| composition | electron–phonon coupling constant, lab-measured |
|---|---|
| La3Ru8B6 (Fmmm, polycrystal, McMillan) | 0.56 |